LaNi2AsN is a metallic conductor, and has no energy gap. Consider LaZnPO, which has an energy gap of 1.5 eV. LaZn3P3 exhibits an energy gap of around 0.4 eV. LaNi12B6 is a metal ($E_g$ = 0 eV).